ZnTm₂S₄ exhibits a gap of approximately 3.6 eV. It takes 1.65 eV to lift an electron across the gap of Cu₂MgSn₃S₈. Consider K₃Ta₂S₁₁, which has a gap of about 2.21 eV. GdSF has a 2.53 eV gap. How wide is the gap in CuBS₂? It's 3.61 eV. SnS0.1Se0.9 is a semiconductor with a gap of approximately 0.86 eV. With a gap of approximately 1.36 eV, GeS0.46Se0.54 is a semiconductor. Ni₃Bi₂S₂ is a metal, with no gap. The gap of Na₂ZnSnS₄ (3.1 eV) is narrower than that of Zn₃GaInS₆ (3.26 eV).